Band-gap energy
- Cu₂CdGeSe₄: 1.2 eV
- Ba₃Sc₂Cu₂Se₂O₅: 3.09 eV
- GaNb₄Se₈: 0.12 eV
- Tl₄SnSe₄: 1.5 eV
- Zn₅CdSe₆: 2.43 eV
- Ba₂BiInSe₅: 1.4 eV